Band-gap energy
- AsI3: 2.08 eV
- NaSnAs: 0.65 eV
- La5As2S9Cl3: 2.87 eV
- InAs0.81P0.19: 0.56 eV
- RuAs2: 0.8 eV
- In3GaAs4: 0.57 eV